Forbidden gap
- UFe4P12: 0.05 eV
- SrFe2P2: 0 eV
- RbTiPO5: 3.35 eV
- NbP: 0 eV